Reported measurements

[experimental] LiMn2O4 (Fd-3m): unit cell = a = 8.221 Å, 9.92 Å³ per atom
[experimental] BaMoO4 (I41/a, powder, scheelite, tetragonal, 300 K): unit cell = a = 5.584 Å, c = 12.822 Å
[experimental] Sr2ScO3CuS (P4/nmm, powder): unit cell = a = 4.048 Å
[experimental] NaCN (Pmmn, powder, 5 K): unit cell = a = 3.622 Å, b = 5.447 Å, c = 4.829 Å
[experimental] ErTa7O19 (P-6c2, powder, 293 K): unit cell = a = 6.202 Å, c = 19.857 Å
[experimental] KIr4O8 (I4/m, 110 K): unit cell = a = 10.049 Å, c = 3.15 Å, 12.23 Å³ per atom
[experimental] FeTi2S4 (C2/m, powder): unit cell = a = 12.943 Å, b = 3.437 Å, c = 5.953 Å
[experimental] Na2SiO3 (Cmc21): unit cell = a = 10.43 Å, b = 6.02 Å, c = 4.81 Å, 12.58 Å³ per atom
[experimental] C4H6ON4 (P21/c, 173 K): unit cell = 8.48 Å³ per atom
[experimental] CaO2N6H4 (P21/c): unit cell = 10.31 Å³ per atom
[experimental] Mo4Re2Te8 (R-3, powder, trigonal Chevrel phase, hexagonal setting): unit cell = a = 10.233 Å, c = 11.53 Å
[experimental] Ca2LiAlGe2 (Pnma, TiNiSi type, orthorhombic, Pnma setting, 200 K): unit cell = a = 7.325 Å, b = 4.38 Å, c = 8.025 Å